Values from experiment

Task: give the experimental result for AuCl (I41/amd, powder, 298.15 K).
Answer: formation enthalpy -34.7 kJ/mol

Task: give the experimental result for NiSb (P63/mmc, 298 K).
Answer: formation enthalpy -66 kJ/mol

Task: give the experimental result for NdFeO3 (Pnma, 298.15 K).
Answer: formation enthalpy -1358 kJ/mol

Task: give the experimental result for CuSbS2 (Pnma, at 298 K, by electromotive force measurements).
Answer: formation enthalpy -127 kJ/mol

Q: What formation enthalpy has been measured for YCl3 (C2/m, 298 K)?
A: -1000 kJ/mol.

Q: What formation enthalpy has been measured for C6H8O2 (C2/c, 298 K)?
A: -390.7 kJ/mol.

Task: give the experimental result for Rb2O (Fm-3m, 298 K).
Answer: formation enthalpy -339 kJ/mol

Task: give the experimental result for LiMn2O4 (Fd-3m, 298 K).
Answer: formation enthalpy -1381 kJ/mol

Q: What formation enthalpy has been measured for K2PdBr4 (P4/mmm, 298.15 K)?
A: -938.1 kJ/mol.

Q: What formation enthalpy has been measured for TiPd3 (P63/mmc, powder)?
A: -260 kJ/mol.

Q: What formation enthalpy has been measured for Pd3In (I4/mmm, powder, 320 K)?
A: -212.6 kJ/mol.

Q: What formation enthalpy has been measured for LiH2N (I-4, at 298 K, from a table of selected values)?
A: -179 kJ/mol.